The accepted value for the bandgap of Cs₃Bi₂Br₉ is approximately 2.54 eV. BiOBr0.375I0.625's bandgap is around 1.76 eV. Cs₂AgSbBr₆ is known to have a bandgap of about 1.64 eV. LaOBr is an insulator with a bandgap of 5.35 eV. What is the bandgap of BiBr? It is 0.22 eV. The conduction band of LaBr₃ lies 5.3 eV above its valence band.